The bandgap is 3.17 eV for Sr2ScO3CuS, 1.95 eV for Cu1.92Zn0.98Ge0.18Si0.85Se4, 0 eV for LaNi4Cu and 2.4 eV for CuTa2O6.